Going from lanthanum tungsten nitride (LaWN₃) to CaMgZnN₂, the forbidden gap rises from 1.2 eV to 2.45 eV.